Experimental results

[measured] Mo (Im-3m): unit cell = a = 3.147 Å, 15.59 Å³ per atom
[measured] C4H9O2NS (P-1, 120 K): unit cell = 8.77 Å³ per atom
[measured] AgC5N2H8Br2 (P21/c, 291 K): unit cell = 12.67 Å³ per atom
[measured] C3H2O (P21/c, 193 K): unit cell = 9.32 Å³ per atom